Table 6. Energy gap of some solids
Material	Eg (eV)
TmSbPd	0.09
Pd₂Si	0